What is the band gap of Li2MgSnSe4? It is about 2.62 eV. With a band gap of 0.75 eV, Mg2Ge0.6Si0.4 is a semiconductor.